Bandgap
- triiron tetraselenide (Fe3Se4): 0 eV
- Cs2CdSn3Se8: 2.16 eV
- LiCu3TiSe4: 1.86 eV
- Cd3Se3O10: 4.39 eV
- Eu4O4Se3: 1.26 eV
- copper selenite (CuSeO3): 3.9 eV
- Zn4B6O12Se: 4.42 eV
- KAgPSe3: 2.39 eV
- europium(II) selenide (EuSe): 1.8 eV
- Pd2Se: 0 eV